How wide is the gap in aluminum trihydride (AlH3)? It's 3.72 eV. The conduction band of C22H18NPCuI lies around 2.3 eV above its valence band.